Rb₆Ta₄S₂₅
Band gap: 2.35 eV

RbMoO₃(IO₃)
Band gap: 3.1 eV

Rb0.25WO3
Band gap: 0 eV

RbNi₂Se₂
Band gap: 0 eV

RbH
Band gap: 4.91 eV

RbPb₂Br₅
Band gap: 3.51 eV

RbHgSbSe₃
Band gap: 1.75 eV

Rb₂TeCl₆
Band gap: 2.38 eV

RbPb₂Cl₂Br₃
Band gap: 3.62 eV

Rb₂SnCl₆
Band gap: 4.42 eV